Measurements on TiPo (P63/mmc) yield a unit cell of a = 3.992 Å, c = 6.569 Å.

By experiment, one obtains for Tl (Im-3m) a unit cell of a = 3.882 Å, 29.25 Å³ per atom.

By experiment, one obtains for BaBiTe3 (P212121, ceramic, orthorhombic BaBiSe3 type) a unit cell of a = 4.615 Å, b = 17.037 Å, c = 18.299 Å.

By experiment, one obtains for KLiTe (P4/nmm, powder) a unit cell of c = 7.717 Å.

Measurements on Rb2MnSe2 (Ibam) yield a unit cell of a = 7.352 Å, b = 13.711 Å, c = 6.574 Å, 33.13 Å³ per atom.

By experiment, one obtains for Ca2B5BrO9 (Pnn2) a unit cell of a = 11.255 Å, b = 11.397 Å, c = 6.293 Å, 11.87 Å³ per atom.

By experiment, one obtains for LuFe1.4Ni0.6Si2 (I4/mmm) a unit cell of a = 3.881 Å, c = 9.761 Å.

Measurements on ReOF4 (C2/c) yield a unit cell of 14.83 Å³ per atom.

By experiment, one obtains for Na2SnTeO6 (P21/c) a unit cell of 11.35 Å³ per atom.

By experiment, one obtains for H4CSN2 (Pnma) a unit cell of a = 7.657 Å, b = 8.588 Å, c = 5.485 Å, 11.27 Å³ per atom.

By experiment, one obtains for Ag2Te (P21/c, monoclinic beta, P21/c setting) a unit cell of a = 8.164 Å, b = 4.468 Å, c = 8.977 Å.

Measurements on RbPS3 (Immm, 223 K) yield a unit cell of b = 8.485 Å.

By experiment, one obtains for CaGeO3 (Pnma) a unit cell of a = 5.269 Å, b = 7.445 Å, c = 5.261 Å, 10.32 Å³ per atom.

By experiment, one obtains for Cs2Li2TiO4 (P-1, powder) a unit cell of a = 5.826 Å.

Measurements on MoTe0.16Se1.84 (P63/mmc, 100 K) yield a unit cell of a = 3.303 Å, c = 13.04 Å.

Measurements on ScMn2SbO6 (R3, powder, 300 K) yield a unit cell of a = 5.342 Å, c = 14.06 Å.